| Material | Gap (eV) |
|---|---|
| CaPtIn2 | 0 |
| InPt3 | 0 |
| ThPt2B2C | 0 |
| UPt4Ge12 | 0 |
| LaPt | 0 |
| YPt2B2C | 0 |